| Crystal | Forbidden gap (eV) |
|---|---|
| La2CrO6 | 2.39 |
| LaN5Si3 | 4.5 |